The band gap is 3.78 eV for Rb2ZrCl4Br2, 0 eV for Zr3Al2, 4.2 eV for BaZr0.5Sn0.5O3, 0 eV for Hg3Zr, 0 eV for ZrBe13, 1.09 eV for EuZrS3, 0 eV for Os2Zr, 0 eV for AsOsZr, 0 eV for Zr5Ge3 and 0 eV for ZrZn2.